KCeSiS₄ and KTa0.5Nb0.5O3 have bandgaps of 2.68 and 3.6 eV, respectively.